Europium sulphide possesses a band gap of about 1.65 eV. EuGa2Te4 exhibits a band gap of around 1.1 eV. Consider EuC4O4, which has a band gap of around 2.64 eV. For europium(II) telluride (EuTe), $E_g$ = 2.0 eV. EuCuAs has a band gap of 0 eV. It is a metal. Consider Eu3In2P4, which has a band gap of 0.5 eV.